| Material | Band gap (eV) |
|---|---|
| Ba2B5O9Cl | 6.56 |
| Cs4Cd(BiCl6)2 | 3.2 |
| NbS2Cl2 | 1.89 |
| Ba3FeS4Cl | 1.65 |
| AgCl | 3.2 |
| Y2Cl3 | 1.14 |
| CsEuCl3 | 2.91 |
| VOCl | 2.0 |
| CsNiCl3 | 3.51 |
| RbCl | 8.29 |